{"formula": "H6C5O2 (P21/c, 163 K)", "source": "experimental", "unit cell": "9.1 Å³ per atom"}